| Material | Band-gap energy (eV) |
|---|---|
| RuSb₂Te | 1.2 |
| Li₂RuO₃ | 0.11 |
| CeRu₃B₂ | 0 |
| RuSi | 0.26 |